Experimental results

## AlF3 (R-3c, 298 K)
Measured results
formation enthalpy: -1510 kJ/mol

## ThSi2 (I41/amd, give or take 0.021, by direct synthesis calorimetry)
Measured results
formation enthalpy: -167 kJ/mol

## ZnFe2O4 (Fd-3m, 298 K)
Measured results
formation enthalpy: -1172 kJ/mol

## NiZr2 (I4/mcm, 298 K)
Measured results
formation enthalpy: -93.61 kJ/mol

## Tl5Te3 (I4/mcm)
Measured results
formation enthalpy: -173 kJ/mol

## RuS2 (Pa-3)
Measured results
formation enthalpy: -206 kJ/mol

## FeClO (Pmmn, powder, 298 K)
Measured results
formation enthalpy: -414.2 kJ/mol

## GdFe2 (Fd-3m, 298 K)
Measured results
formation enthalpy: -34.79 kJ/mol

## Al2Zr (P63/mmc, C14 Laves, MgZn2 type (hP12), 298 K)
Measured results
formation enthalpy: -168.9 kJ/mol

## BrEu3O4 (Cmcm, give or take 0.028, at 298 K, from vapour pressures by Knudsen effusion)
Measured results
formation enthalpy: -2500 kJ/mol

## HfAl0.96Zn2.04 (Pm-3m, 300 K)
Measured results
formation enthalpy: -156 kJ/mol

## VS1.043 (Pnma, 298.15 K)
Measured results
formation enthalpy: -230.2 kJ/mol

## LaSb (Fm-3m, 300 K)
Measured results
formation enthalpy: -261.1 kJ/mol

## BiSI (Pnma, powder, 298 K)
Measured results
formation enthalpy: -121.2 kJ/mol

## MnH2Cl2O (Pnma, 298 K)
Measured results
formation enthalpy: -786.7 kJ/mol

## CIN (R3m)
Measured results
formation enthalpy: 164.8 kJ/mol